The band gap is 4.1 eV for BaTa2O6 and 2.8 eV for Ba3Sc1.5In0.5O5Cu2S2.